The band gap is 1.2 eV for zirconium diselenide (ZrSe2), 1.95 eV for BaGa2SnSe6, 1.66 eV for Tl0.9In0.9Sn0.1Se2 and 0 eV for YMo6Se8.